Laboratory data

AlSb2Te2BrCl4 (C2/c, 100 K) | measured | unit cell 28.50 Å³ per atom